According to lab measurements, Co1.1Fe0.9CrGa (F-43m, quaternary Heusler, LiMgPdSn type, calorimetric) has a Debye temperature of 426 K.

In the laboratory, BiClO (P4/nmm, calorimetric) shows a Debye temperature of 205 K.

In the laboratory, LaRhGe3 (I4mm, body-centred tetragonal, non-centrosymmetric, calorimetric) shows a Debye temperature of 341 K.

According to lab measurements, YB2Ru3 (P6/mmm, polycrystal, calorimetric) has a Debye temperature of 420 K.

According to lab measurements, CoRuVSi (F-43m, cubic LiMgPdSn-type Heusler with L2_1 Co/Ru disorder, calorimetric) has a Debye temperature of 383 K.

According to lab measurements, NbO2 (I41/a, elastic) has a Debye temperature of 597 K.

According to lab measurements, WSe2 (P63/mmc, polycrystal, calorimetric) has a Debye temperature of 235 K.

According to lab measurements, CsCSN (Pnma, elastic) has a Debye temperature of 132 K.

In the laboratory, YNiGe3 (Cmmm, from the heat capacity, on a single crystal) shows a Debye temperature of 236 K.

According to lab measurements, TiSi2 (Fddd, calorimetric) has a Debye temperature of 662 K.

In the laboratory, Rh17S15 (Pm-3m, cubic Pm-3m, calorimetric) shows a Debye temperature of 456 K.

According to lab measurements, LaPt2Si (Cmcm, polycrystal, calorimetric) has a Debye temperature of 225 K.

According to lab measurements, Y3Ni (Pnma, ceramic, cementite Fe3C-type orthorhombic, calorimetric) has a Debye temperature of 219 K.

According to lab measurements, TiCoSb (F-43m, half-Heusler, elastic) has a Debye temperature of 417 K.

In the laboratory, LaRu4P12 (Im-3, from the low-temperature heat capacity, on a polycrystal) shows a Debye temperature of 603 K.

In the laboratory, Ag (Fm-3m) shows a Debye temperature of 225 K.